Reported measurements

V1.94Ho0.06O5 (Pmmn, doped, orthorhombic (JCPDS 41-1426), UV-vis absorption) by measurement -> optical gap 2.16 eV
Tl2Hg3Te4 (C2/c, at an unstated temperature) by measurement -> optical gap 0.9 eV
CsSn2Br5 (I4/mcm, film, tetragonal layered, UV-vis absorption spectroscopy) by measurement -> optical gap 3.2 eV
Mo0.5W0.5S2 (P-6m2, 1 layer, reflectance contrast, 300 K) by measurement -> optical gap 1.87 eV